Sr1.31Pb0.69GeSe4 is known to have a band gap of 1.65 eV. The accepted value for the band gap of SrGeO3 (Pm-3m) is 2.7 eV. SrEr2S4 has a wider band gap (3.54 eV) than Na2SrSnS4 (3.12 eV).